Some typical values of the band gap are 2.38 eV for PbGa2S4, 2.89 eV for Zn0.07Ga0.93N0.93O0.07, 4.75 eV for Zn0.5Mg0.5Ga2O4, 1.9 eV for Ga0.51In0.49P, 1.89 eV for Ga0.85In0.15Se and 4.85 eV for Ga2O3 (β).